{"formula": "Bi9P2BrO18 (P21/c, 293 K)", "source": "experimental", "unit cell": "15.19 Å³ per atom"}
{"formula": "OsF5 (P21/c)", "source": "experimental", "unit cell": "13.53 Å³ per atom"}
{"formula": "KNaFeSi4O10 (P-1)", "source": "experimental", "unit cell": "13.80 Å³ per atom"}
{"formula": "EuLiGe2 (Pnma, 200 K)", "source": "experimental", "unit cell": "a = 8.073 Å"}
{"formula": "Zr0.98Hf0.02S0.97Se1.03 (P-3m1)", "source": "experimental", "unit cell": "c = 6.046 Å"}
{"formula": "TlTe (P42/nmc)", "source": "experimental", "unit cell": "a = 18.229 Å, c = 6.157 Å, 31.97 Å³ per atom"}
{"formula": "Ba2Co(OH)6 (P21/c, 298 K)", "source": "experimental", "unit cell": "a = 6.085 Å"}
{"formula": "GdB6 (Pm-3m, 300 K)", "source": "experimental", "unit cell": "a = 4.107 Å"}
{"formula": "Pd (Fm-3m, face-centred cubic, 300 K)", "source": "experimental", "unit cell": "a = 3.888 Å"}
{"formula": "RbReO4 (I41/a, powder, 295 K)", "source": "experimental", "unit cell": "a = 5.833 Å, c = 13.254 Å"}
{"formula": "Rb3As11 (Pbcn)", "source": "experimental", "unit cell": "a = 11.134 Å, b = 15.381 Å, c = 10.628 Å, 32.50 Å³ per atom"}
{"formula": "CaAuAl (Pnma)", "source": "experimental", "unit cell": "a = 7.282 Å, b = 4.503 Å, c = 7.789 Å"}
{"formula": "Gd0.7Bi0.3FeO3 (Pnma)", "source": "experimental", "unit cell": "c = 5.373 Å"}
{"formula": "C2H2OBr (Pbca, 298 K)", "source": "experimental", "unit cell": "a = 5.542 Å, b = 17.238 Å, c = 6.945 Å, 13.82 Å³ per atom"}
{"formula": "CuH8S3O10 (P21/c, 100 K)", "source": "experimental", "unit cell": "12.14 Å³ per atom"}
{"formula": "BaSrZnWO6 (Fm-3m)", "source": "experimental", "unit cell": "a = 8.039 Å"}
{"formula": "C14H34In2O4 (P21/c, 150 K)", "source": "experimental", "unit cell": "a = 8.31 Å, b = 15.074 Å"}
{"formula": "Li0.20Na0.80NbO3 (R3c, 293 K)", "source": "experimental", "unit cell": "a = 5.457 Å, c = 13.744 Å"}
{"formula": "Ni2SiO4 (Pnma, 295 K)", "source": "experimental", "unit cell": "a = 10.121 Å"}
{"formula": "C15H6F3NOS2 (P-1, 93 K)", "source": "experimental", "unit cell": "11.50 Å³ per atom"}
{"formula": "Cr0.8Mo0.2Si2 (P6222, 94% dense)", "source": "experimental", "unit cell": "a = 4.468 Å, c = 6.392 Å"}
{"formula": "Ni0.6Cu0.4Fe2O4 (Fd-3m)", "source": "experimental", "unit cell": "a = 8.352 Å"}
{"formula": "Ga2Ru (Fddd, ceramic, orthorhombic TiSi2 type)", "source": "experimental", "unit cell": "a = 8.19 Å, c = 8.712 Å"}
{"formula": "CrO2 (P42/mnm, powder)", "source": "experimental", "unit cell": "a = 4.42 Å, c = 2.916 Å"}